Band gap
- Cu0.55Ag0.4InTe2: 0.89 eV
- PbTe0.5Se0.35S0.15: 0.33 eV
- CuTlTe₂: 0.9 eV
- Hg₃In₂Te₆: 0.72 eV
- ZnTe: 2.26 eV
- ZnIn₂Te₄: 1.4 eV